Reported measurements

In the laboratory, LiPN2 (I-42d) shows a unit cell of a = 4.575 Å, c = 7.118 Å, 9.31 Å³ per atom.